GdMo6S8 is metallic, so its gap is 0 eV.

Mo2Re has a gap of 0 eV. It is a metal.

For ZrMo2, the gap is zero.

The gap in Y2Mo4O15 amounts to 3.5 eV.

Mo3C2 is a metallic conductor, and has no gap.

The gap of IrMo3 is 0 eV, as it is metallic.